AlAu₄
Bandgap: 0 eV

Al₂₃O₂₇N₅
Bandgap: 6.2 eV

ytterbium orthoaluminate
Bandgap: 5.0 eV

AlNb₂
Bandgap: 0 eV

AlTh₂
Bandgap: 0 eV

Al₁₀V
Bandgap: 0 eV